The conduction band of BiSnSbO6 lies 2.83 eV above its valence band.

BiLa has no band gap: it is a metal.

E_g(CsBiGeS4) = 2.28 eV.

The band gap of Ta3Be2 is 0 eV, as it is metallic.